| Crystal | Band gap (eV) |
|---|---|
| ThNF | 3.0 |
| C5H6ClN3O2 | 2.87 |
| Ca2InN | 0 |
| LiMgN | 3.3 |
| AgH3C4IN | 2.92 |
| CaTaO2N | 2.4 |
| VN | 0 |
| CaAlSiN3 | 4.91 |
| Cu3N | 1.75 |
| Li0.9Zn0.1Ge1.9Ga0.1N3 | 3.72 |